## RbCl (Fm-3m, 300 K)
Lab-measured results
heat capacity: 52.3 J/(mol K)

## UB2 (P6/mmm, 298.15 K)
Lab-measured results
heat capacity: 55.35 J/(mol K)

## Tm (P63/mmc, 298.15 K)
Lab-measured results
heat capacity: 27 J/(mol K)

## Cu0.856Zn0.144 (Fm-3m, 303.64 K)
Lab-measured results
heat capacity: 24.61 J/(mol K)

## Dy6UO12 (R-3, 298 K)
Lab-measured results
heat capacity: 462.1 J/(mol K)

## Ti3O5 (C2/m, 298.15 K)
Lab-measured results
heat capacity: 154.8 J/(mol K)

## AlN (P63mc, 300 K)
Lab-measured results
heat capacity: 30.1 J/(mol K)

## PbSiO3 (P2/c, 298.15 K)
Lab-measured results
heat capacity: 90.05 J/(mol K)

## Zr2SB (P63/mmc, polycrystal, 99.03% dense, 295 K)
Lab-measured results
heat capacity: 87.88 J/(mol K)

## NaCl (Fm-3m, 298.15 K)
Lab-measured results
heat capacity: 50.5 J/(mol K)

## EuCu1.82Sb2 (P4/nmm, 300 K)
Lab-measured results
heat capacity: 123 J/(mol K)

## CaTiSiO5 (P21/c, 298.15 K)
Lab-measured results
heat capacity: 138.9 J/(mol K)

## YCdNi4 (F-43m, 300 K)
Lab-measured results
heat capacity: 150 J/(mol K)

## S (Fddd, 298.15 K)
Lab-measured results
heat capacity: 22.6 J/(mol K)

## MgSiO3 (R-3, 300 K)
Lab-measured results
heat capacity: 77 J/(mol K)

## Nb4AlC3 (P63/mmc, polycrystal, 295 K)
Lab-measured results
heat capacity: 158 J/(mol K)